Values from experiment

formula	value (experimental) [A]
CdO (Fm-3m, powder, 295 K): Nearest-neighbour Cd-O distance in CdO with 30% of the Cd replaced by Ca, at room temperature (2.347 A in pure CdO)	2.357
Mg (P63/mmc, powder, 300 K): Lattice constant c of hcp Mg under a pressure of 4.53 GPa at 300 K (about 5.21 A at zero pressure)	5.001
GaAs (F-43m): Sideways distance, projected onto the (001) plane, from a substitutional Zn atom in GaAs to its nearest As neighbours (not the full bond length); the expected value for the Ga site is 2.00 Å, with which it agrees at the method's coarse resolution	1.94
Fe(SbS2)2 (Pnma): Longest Fe-S bonds of the FeS6 octahedron (the Fe-S4 pair) at 7.41 GPa hydrostatic pressure and room temperature, down from 2.627 A at ambient pressure	2.529